Some typical values of the band-gap energy are 4.4 eV for CaS, 1.9 eV for CaZn2N2, 0 eV for CaTl3, 0 eV for Ca3Ir4Ge4, 2.35 eV for SrCaTa2(NO2)2 and 2.82 eV for Ca4Bi6O13.